| Material | $E_g$ (eV) |
|---|---|
| Ag2Ta4O11 | 3.9 |
| LaZnAsO | 1.5 |
| Gd2O3 | 5.3 |
| Si6O3H6 | 2.6 |
| SrGa2O4 | 4.7 |
| Ga1.2In0.8O3 | 3.82 |